tetrapotassium hexaniobate (K4Nb6O17)
Band gap: 3.3 eV

lutetium oxide
Band gap: 5.5 eV

BiMn2O5
Band gap: 1.2 eV

Ti0.9532V0.0468O2
Band gap: 3.12 eV

Ba2TeO
Band gap: 2.93 eV

lanthanum orthochromite
Band gap: 3.21 eV